Researchers measured Ge0.43Sn0.57S (Pnma, nanostructure, diffuse reflectance) and found that its band gap is 1.32 eV.
When CdSe (F-43m, film, photocurrent, 30 K) is measured, the band gap is 1.75 eV.
When TiO2 (I41/amd, powder, diffuse reflectance) is measured, the band gap is 3.31 eV.
When PbI2 (P63mc, nanostructure, 27 nm, band-edge exciton photoluminescence peak wavelength, 4 K) is measured, the band gap is 2.49 eV.
When BiSeBr (Pnma, experimental value quoted from Springer Materials) is measured, the band gap is 1.5 eV.
Researchers measured CdSe (P63mc, nanostructure, wurtzite, UV-vis absorption) and found that its band gap is 1.74 eV.
Researchers measured PbTe (Fm-3m, powder, diffuse reflectance) and found that its band gap is 0.29 eV.
Researchers measured Mg0.06Zn0.94O (P63mc, UV-vis transmission, 300 K) and found that its band gap is 3.41 eV.
Researchers measured NaSbS2 (C2/c, film, optical transmission, 295 K) and found that its band gap is 1.61 eV.
Researchers measured NdZnAsO (P4/nmm, optical) and found that its band gap is 1.9 eV.
When Ga2Se0.6Te2.4 (F-43m, optical absorption edge) is measured, the band gap is 1.2 eV.
Researchers measured CuAlS2 (I-42d) and found that its band gap is 3.35 eV.
When YInO3 (P63cm, powder, diffuse reflectance edge) is measured, the band gap is 3.8 eV.
When Cu0.68Ag0.3InTe2 (I-42d, powder optical absorption, 295 K) is measured, the band gap is 0.9 eV.
When Nb2SnO6 (C2/c, nanostructure, 50 nm) is measured, the band gap is 2.35 eV.
Researchers measured MoRe0.005Se1.995 (P63/mmc, optical absorption) and found that its band gap is 1.22 eV.
Researchers measured Cd0.975Zn0.025S (P63mc, hexagonal wurtzite, UV-Vis absorption, 300 K) and found that its band gap is 2.38 eV.
Researchers measured Al0.15Ga0.85N (P63mc, photoluminescence peak) and found that its band gap is 3.73 eV.
When In0.53Ga0.47Bi0.0318As0.9682 (F-43m, zinc blende, spectrophotometry (transmission)) is measured, the band gap is 0.5 eV.
Researchers measured Sb2Te3 (R-3m, film, layered quintuple-layer crystal, scanning tunneling spectroscopy, 5 K) and found that its band gap is 0.17 eV.
When In6Se7 (P21/m, microtransmittance, 20 K) is measured, the band gap is 0.77 eV.
When CsBaAsS4 (Pnma, powder, orthorhombic, TlEuPS4 type, UV-vis diffuse reflectance, 300 K) is measured, the band gap is 2.91 eV.
Researchers measured Ba3Sn0.87Bi2.13Se8 (Pnma, orthorhombic Sr3GeSb2Se8-type, UV-vis diffuse reflectance, 298 K) and found that its band gap is 0.79 eV.
Researchers measured In0.4Ga1.6HgSe4 (I-4, experimental column of Table 2) and found that its band gap is 1.99 eV.
When Zn0.9Co0.1O (P63mc, wurtzite, UV-Vis absorption) is measured, the band gap is 3.22 eV.
When MnCr2O4 (Fd-3m, nanostructure, UV-vis absorption) is measured, the band gap is 2.9 eV.
When K2TiCu2S4 (P42/mcm, optical absorption) is measured, the band gap is 2.04 eV.
Researchers measured Sr2TiO4 (I4/mmm, film, 50 nm, optical transmission) and found that its band gap is 3.51 eV.
When LaWN3 (R3c, powder) is measured, the band gap is 1.2 eV.
When PbO (P4/nmm, optical absorption, 300 K) is measured, the band gap is 1.94 eV.
Researchers measured La2CdS4 (I-43d, optical, 300 K) and found that its band gap is 2.6 eV.
When ThSO (P4/nmm, single-crystal optical absorption) is measured, the band gap is 2.22 eV.